Cu2MnSnS4 and Y3GaS6 have band gaps of 1.59 and 2.88 eV, respectively. The valence and conduction bands of MgAl2S4 are separated by 4.14 eV. Take the band gap of Sr2F2Bi0.667S2 to be 1.85 eV. Cs2SnS14 has a 2.44 eV band gap. SnS1.25Se0.75 is a semiconductor. Its band gap is 1.71 eV. The valence and conduction bands of LaS1.86Se0.14 are separated by around 2.5 eV. The valence and conduction bands of NaSbS2 are separated by around 1.73 eV. CoNb3S6 is a metallic conductor, and has no band gap. Another example is ZnSc2S4, with a band gap of approximately 2.1 eV.